Li2CdSnSe4 is a semiconductor. Its forbidden gap is 2.2 eV.

The forbidden gap of Li0.062Ni0.938O (3.89 eV) is narrower than that of Li6PS5I (3.91 eV).

Another example is Li2In2GeSe6, with a forbidden gap of 2.3 eV.

The forbidden gap of LiIO3 is about 4.37 eV.

The conduction band of LiInSe2 lies 2.86 eV above its valence band.